BaIn2O4 and CsInSe2 have band gaps of 2.8 and 2.81 eV, respectively.

In2Cu0.9AgTe4 is characterized by a band gap of 0.89 eV.

For Ga0.5In0.5As, Eg = 0.72 eV.

Indium orthoborate possesses a band gap of around 5.3 eV.

In3Ir is a metal, with no band gap.

The band gap of AuIn is 0 eV, as it is metallic.

For indium(III) arsenide, Eg = 0.36 eV.

Ce2CoIn8 is a metallic conductor, and has no band gap.

Ag0.65Bi0.45I2 is known to have a band gap of approximately 1.5 eV.